How wide is the band gap in Hg(CNO)2? It's 4.4 eV. For BiRhO3, Eg = 1.3 eV. La2Mo3O12 is known to have a band gap of 3.6 eV. Zn4B6O13 is known to have a band gap of 5.8 eV. The band gap in Sr2Sb2Se3O2 amounts to approximately 1.72 eV. What is the band gap of Ca2SnO4? It is around 5.05 eV.